Table 9. Bandgap of some solids
Material	Eg (eV)
aluminum orthophosphate	8.1
vanadium trialuminide (VAl3)	0
barium thioaluminate (BaAl2S4)	4.1
AlPtU	0